HfSiS
Band gap: 0 eV

Hf3SeS5
Band gap: 1.73 eV